Table 6. Band gap of some solids
Material	E_g (eV)
Cu₂S (chalcocite)	1.2
LuCu₂Si₂	0
LaCu₅	0
MnCu₂GeSe₄	1.48
Cu2GeS2.4Se0.6	1.57
Cu₂SiS₃	2.56
Ca₂Cu₆P₅	0
C₁₆H₂₄Cl₄CuN₂	2.53
Cu(NCS)₂	1.3
Cu₅Zn₈	0